Forbidden gap
- Y2Co17: 0 eV
- UCoAl: 0 eV
- Zr2Co: 0 eV
- LaCoGe3: 0 eV
- KCo2As2: 0 eV
- Ba2CoO2Ag2Se2: 1.49 eV